Table 9. Gap of some solids
Material	Eg (eV)
Xe	9.3
Ba3Y4O9	5.59
Y2O3	5.6
YInO3	3.8